AgBi2 is a metal, with no band gap. Take the band gap of Ag2BaSnS4 to be 1.88 eV. The conduction band of Ag2CdSiS4 lies 2.56 eV above its valence band. What is the band gap of Cs2AgSbBr6? It is 1.64 eV.